| Crystal | Band-gap energy (eV) |
|---|---|
| FeAsSe | 0.6 |
| Fe1.4Ga0.6O3 | 2.46 |
| YbFe₄Sb₁₂ | 0 |
| SrCsFe₄As₄ | 0 |
| Fe₂B₂O₅ | 3.6 |
| Ba₂FeBiS₅ | 1.28 |